Band gap
- Ni3Al: 0 eV
- Ca2NiOsO6: 0.33 eV
- CeNi5: 0 eV
- Ni: 0 eV
- BiNiO3: 1.1 eV
- Sr2Ni0.8Zn0.2TeO6: 3.76 eV